| Crystal | Gap (eV) |
|---|---|
| RhAsS | 1.2 |
| CsInSn2S6 | 2.47 |
| LaFS0.81Se0.19 | 2.53 |
| Ho3GaS6 | 3.03 |
| SnP2S6 | 2.3 |
| Na6Pb3(PS4)4 | 2.7 |